For Cs4Cd(BiCl6)2, the gap is around 3.2 eV.

Hg4BiSe2Cl5 is a semiconductor whose gap is 2.53 eV.